Table 2. Energy gap of some solids
Material	E_g (eV)
Pd	0
CaPd2Ge2	0
Pm	0
PrO2	2.0